Tricobalt boride (Co3B) is metallic, so its forbidden gap is 0 eV.

B4.3C (Eg = 2.09 eV) is a semiconductor.

What is the forbidden gap of LuCo3B2? It has none, as it is a metal.

The valence and conduction bands of boron trioxide (B2O3) are separated by about 9.0 eV.

Nb5SiB2 has a forbidden gap of 0 eV. It is a metal.

Ga0.997B0.003Se possesses a forbidden gap of about 1.96 eV.